## TiNi (P21/m): Latent heat absorbed on heating (positive = endothermic) at the martensite to cubic B2 austenite transition of Ti50Ni43Pd7, i.e. NiTi with 14% of the Ni replaced by Pd
Lab-measured results
value: 23.8 J/g